Pr2Ru2O7 (Eg = 0.25 eV) is a narrow-gap material.

LaRu4As12 has no forbidden gap: it is a metal.

RuS1.95 has a 1.36 eV forbidden gap.

The forbidden gap of CeRu2Ge2 is 0 eV, as it is metallic.